Some typical values of the forbidden gap are 5.6 eV for Cs2HfCl6, 1.54 eV for HfS0.8Se1.2, 0.49 eV for HfNiSn, 0 eV for Pd2HfIn, 0 eV for HfRh3 and 2.17 eV for BaHfN2.